[experimental] CuI (F-43m): unit cell = a = 6.15 Å, 29.1 Å³ per atom
[experimental] C9H7NO2 (P-1, 100 K): unit cell = 9.5 Å³ per atom
[experimental] Eu3Zn2Cu2P4 (P-3m1): unit cell = a = 4.15 Å, c = 15.21 Å, 20.6 Å³ per atom
[experimental] Ba0.996La0.004Ti0.996Fe0.004O3 (P4mm, doped, tetragonal perovskite, 300 K): unit cell = a = 3.99 Å
[experimental] NiSn2H12O6F6 (P-1, 291 K): unit cell = 11.3 Å³ per atom
[experimental] KTb2CuS4 (Cmcm): unit cell = a = 3.97 Å, b = 13.42 Å, c = 13.71 Å, 22.8 Å³ per atom
[experimental] H8C4SNClO2 (P21/c, 173 K): unit cell = 10.8 Å³ per atom
[experimental] BaPrFeCuO5.15 (P4/mmm): unit cell = a = 3.92 Å, c = 7.76 Å
[experimental] C9H6Br3N (P-1, 120 K): unit cell = 13.1 Å³ per atom
[experimental] CuTi1.7Mn0.3S4 (Fd-3m, 293 K): unit cell = a = 10.05 Å
[experimental] Gd4Ti(SeO)4 (C2/m, powder, 295 K): unit cell = a = 15.79 Å, c = 9.66 Å
[experimental] FeF2 (P42/mnm): unit cell = a = 4.69 Å
[experimental] Sn2Au (Pbca): unit cell = a = 6.9 Å, b = 7.01 Å, c = 11.77 Å, 23.7 Å³ per atom
[experimental] CsMnSb (P4/nmm, powder, 10 K): unit cell = c = 8.89 Å
[experimental] BaAg2As2 (I4/mmm, 295 K): unit cell = a = 4.6 Å, c = 10.87 Å, 23.0 Å³ per atom
[experimental] ZrF4 (P21/c, 293 K): unit cell = a = 5.55 Å, b = 5.64 Å, c = 7.97 Å